Table 3. Band-gap energy of some solids
Material	E_g (eV)
PbGa₂GeS₆	2.37
CeNi₂Ge₂	0
Hf₅Ge₃	0
BaHgGeSe₄	2.49
GeP	0.9
TaGe0.5Si1.5	0